Going from Cu2HgSnSe4 to NdCuTeO, the band gap rises from 0.17 eV to 2.26 eV. What is the band gap of Cu? It has none, as it is a metal. CuB2O4 has a band gap of around 4.0 eV.